It takes around 1.59 eV to lift an electron across the band gap of C24H66N6O3Bi3I17. Consider AgRhO2, which has a band gap of 1.7 eV. Y4Ti(SeO)4 has a 0.32 eV band gap. Mn2O3 is characterized by a band gap of 0.45 eV.